Consider Cu1.10Ga1.09Ge0.91S4, which has a band gap of around 2.49 eV. The conduction band of Tb₄GaSbS₉ lies 2.44 eV above its valence band. Bi₂OS₂ is a semiconductor. Its band gap is approximately 0.99 eV. ZnS0.7O0.3 is a wide-gap material. Its band gap is approximately 3.1 eV. Take the band gap of sulfur to be around 2.6 eV. With a band gap of about 3.1 eV, Na₂ZnSnS₄ is a wide-gap material. Another example is Lu₂SO₂, with a band gap of about 4.48 eV. How wide is the band gap in Ba₂SnS₃F₂? It's about 3.21 eV. La₂O₂SO₄ is characterized by a band gap of about 5.3 eV. Take the band gap of strontium monosulfide to be 4.1 eV.